Energy gap
- Ti0.9375V0.0625O2: 2.91 eV
- Na2Ti6O13: 3.5 eV
- Gd2TiZnO6: 3.8 eV
- MgTiO3: 3.7 eV